Table 3. Band gap of some solids
Material	Eg (eV)
lead(II) telluride	0.31
NaScTe₂	1.2